Values from experiment

[measured] Sm (R-3m): shear modulus = 20 GPa
[measured] Np (Pnma, polycrystal, 298 K): shear modulus = 82 GPa
[measured] Mg2SiO4 (Imma, polycrystal, 295 K): shear modulus = 114 GPa
[measured] GeTe (R3m): shear modulus = 20 GPa
[measured] MgSiO3 (R-3): shear modulus = 130 GPa
[measured] ZrB2 (P6/mmm, 300 K): shear modulus = 232 GPa
[measured] MgO (Fm-3m): shear modulus = 130 GPa
[measured] Cu3Sn (Cmcm, by the pulse-echo method): shear modulus = 47 GPa
[measured] Sr2RuO4 (I4/mmm, 295 K): shear modulus = 67 GPa
[measured] TiC0.97 (Fm-3m, ceramic, rocksalt (B1), 296 K): shear modulus = 190 GPa
[measured] Ca5Al2Sb6 (Pbam, polycrystal, 300 K): shear modulus = 25 GPa
[measured] Ti3Si0.5Ge0.5C2 (P63/mmc, 300 K): shear modulus = 130 GPa